Measurements on Ba2Ti13O22 (Cmce) yield a unit cell of a = 11.671 Å, b = 10.061 Å, c = 14.12 Å, 11.20 Å³ per atom.
Measurements on Bi8Se9 (R-3m, powder) yield a unit cell of a = 4.222 Å, c = 97.1 Å.
Measurements on AgAlSe2 (I-42d) yield a unit cell of a = 5.968 Å.
Measurements on Na2Cu2TeO6 (C2/m) yield a unit cell of a = 5.706 Å, b = 8.675 Å, c = 5.938 Å.
Measurements on Ag2MoI4O14 (C2/c, 293 K) yield a unit cell of 14.80 Å³ per atom.
By experiment, one obtains for V3Co2H5C5N2O12 (Pna21, 295 K) a unit cell of a = 15.253 Å, b = 8.255 Å, c = 10.678 Å, 11.59 Å³ per atom.
Measurements on LaNbO4 (C2/c) yield a unit cell of 13.95 Å³ per atom.
By experiment, one obtains for NdP (Fm-3m) a unit cell of a = 5.826 Å, 24.72 Å³ per atom.
Measurements on AgTeNO5 (Pbcn) yield a unit cell of a = 5.667 Å, b = 14.202 Å, c = 5.232 Å, 13.16 Å³ per atom.
By experiment, one obtains for Fe0.185Ir0.815 (Fm-3m, 295 K) a unit cell of a = 3.807 Å.
Measurements on YInO3 (P63cm, powder) yield a unit cell of a = 6.273 Å, c = 12.256 Å.
Measurements on KAg2SbS4 (I-42m) yield a unit cell of a = 6.886 Å, c = 8.438 Å, 25.01 Å³ per atom.
Measurements on ZrPtGe (Pnma, powder) yield a unit cell of a = 6.658 Å, b = 3.975 Å, c = 7.665 Å.
Measurements on V0.6Ti0.4O2 (P42/mnm) yield a unit cell of a = 4.556 Å.
By experiment, one obtains for Sm2GeB2O8 (Pbcn, 293 K) a unit cell of a = 13.606 Å, b = 4.451 Å, c = 9.367 Å, 10.91 Å³ per atom.
Measurements on TbBPd3 (Pm-3m) yield a unit cell of a = 4.138 Å, 14.17 Å³ per atom.
Measurements on Ti2Co0.88Ir3.12B3 (Pbam) yield a unit cell of a = 8.6 Å, b = 15 Å, c = 3.225 Å.
Measurements on Sr2ZnGe2S6O (P-421m, 296 K) yield a unit cell of c = 6.181 Å.
Measurements on Na9Sn4 (Cmcm) yield a unit cell of a = 5.42 Å, b = 9.39 Å, c = 29.62 Å, 28.99 Å³ per atom.
Measurements on NaPH4C2O6 (P2/c) yield a unit cell of 10.47 Å³ per atom.
Measurements on Na3MnPCO7 (P21/m, 300 K) yield a unit cell of 12.01 Å³ per atom.
By experiment, one obtains for C4H8MnN2O6 (C2/c, monoclinic perovskite phase II, 110 K) a unit cell of a = 13.438 Å, b = 8.684 Å, c = 8.408 Å.
By experiment, one obtains for KIrF6 (R-3, powder) a unit cell of a = 7.474 Å.
By experiment, one obtains for H9C5SN3 (P21/c, 293 K) a unit cell of 10.47 Å³ per atom.